The forbidden gap is 2.7 eV for NaYbS₂ and 3.25 eV for Na₄SnS₄.